Gap
- barium monoselenide (BaSe): 3.7 eV
- PrCu2Si2: 0 eV
- LaIrSi3: 0 eV
- SrAlSiH: 0.63 eV
- ditantalum silicide (Ta2Si): 0 eV
- CaSiN2 (orthorhombic): 4.16 eV
- NdPt3Si: 0 eV
- Mn15Si26: 0.7 eV
- Tl4SiSe4: 1.7 eV
- BaMg3SiN4: 4.0 eV